Consider Lu2O3, which has a band gap of 5.5 eV.

La3LuSe6 exhibits a band gap of 1.26 eV.

The accepted value for the band gap of LuN is approximately 1.6 eV.

What is the band gap of Cu2Lu? It has none, as it is a metal.

Lu2C3 is a metallic conductor, and has no band gap.

LuMo6S8 is a metallic conductor, and has no band gap.